Values from experiment

## YAgSb2 (P4/nmm, polycrystal)
Measured results
unit cell: a = 4.276 Å, c = 10.48 Å

## Gd2B5 (P21/c)
Measured results
unit cell: 12.79 Å³ per atom

## PH3O4 (P21/c, 295 K)
Measured results
unit cell: 10.06 Å³ per atom

## K5Li2NdF10 (Pnma)
Measured results
unit cell: a = 20.65 Å, b = 7.779 Å, c = 6.902 Å, 15.40 Å³ per atom

## Zr3Hg (Pm-3n)
Measured results
unit cell: a = 5.56 Å, 21.48 Å³ per atom

## Nd2TaO1.46N2.54 (Pccn, powder, n = 1 Ruddlesden-Popper, tilted K2NiF4 type, 300 K)
Measured results
unit cell: a = 5.705 Å, b = 5.705 Å, c = 12.324 Å

## CsTbSiS4 (P212121)
Measured results
unit cell: a = 6.351 Å, b = 6.68 Å, c = 17.692 Å, 26.80 Å³ per atom

## UH2CO3F3 (C2/c, 293 K)
Measured results
unit cell: 11.22 Å³ per atom

## BaCu2S2 (Pnma)
Measured results
unit cell: a = 9.308 Å, b = 4.061 Å, c = 10.408 Å, 19.67 Å³ per atom

## H14C6N2O (P21/c, 299 K)
Measured results
unit cell: 8.85 Å³ per atom

## Nd4S3Br6 (C2/c)
Measured results
unit cell: 27.52 Å³ per atom

## Ca2AuN (Cmcm)
Measured results
unit cell: a = 3.581 Å, b = 18.064 Å, c = 4.919 Å

## PbO (Pbcm)
Measured results
unit cell: a = 5.893 Å, b = 5.49 Å, c = 4.753 Å, 19.22 Å³ per atom

## Rb6CdO4 (P63mc, powder)
Measured results
unit cell: c = 6.943 Å

## CsI4 (P21/c, 296 K)
Measured results
unit cell: a = 10.285 Å, b = 8.981 Å, c = 11.21 Å

## Zr5In4Rh2 (Pbam)
Measured results
unit cell: a = 7.583 Å, b = 17.398 Å, c = 3.374 Å, 20.23 Å³ per atom

## C7H9Br4NTi (C2, 133 K)
Measured results
unit cell: 14.55 Å³ per atom

## C36H22Br2IN10 (P-1, 100 K)
Measured results
unit cell: a = 7.569 Å

## FeH10N3O14 (P-1, 100 K)
Measured results
unit cell: 9.26 Å³ per atom

## Na3La9B8O27 (P-62m)
Measured results
unit cell: a = 8.903 Å, c = 8.713 Å, 12.73 Å³ per atom

## SrCu2O2 (I41/amd, powder)
Measured results
unit cell: a = 5.469 Å, c = 9.826 Å

## Cs3As5O9 (P31m)
Measured results
unit cell: a = 8.455 Å, c = 6.026 Å, 21.95 Å³ per atom

## NaH10C5SNO4 (P21/c, 100 K)
Measured results
unit cell: 9.29 Å³ per atom

## Sr1.95Eu0.05Si5N8 (Pmn21)
Measured results
unit cell: a = 5.71 Å, b = 6.821 Å, c = 9.336 Å

## ErAsTe (Pnma, 153 K)
Measured results
unit cell: a = 7.448 Å, b = 4.008 Å, c = 9.755 Å

## CoH4(ClO)2 (C2/m)
Measured results
unit cell: a = 7.315 Å, b = 8.544 Å, c = 3.581 Å

## CaPH4O5F (P-1)
Measured results
unit cell: 10.41 Å³ per atom

## C5HCoO4 (C2/m, 100 K)
Measured results
unit cell: 10.00 Å³ per atom

## GdAuPb (F-43m)
Measured results
unit cell: a = 6.775 Å

## K2TiSi6O15 (Cc)
Measured results
unit cell: 13.73 Å³ per atom

## LiC (Immm)
Measured results
unit cell: a = 3.652 Å, b = 4.831 Å, c = 5.434 Å, 11.99 Å³ per atom

## BaFe1.974Mo0.026As2 (I4/mmm, doped, tetragonal ThCr2Si2-type, 300 K)
Measured results
unit cell: a = 3.961 Å, c = 13.03 Å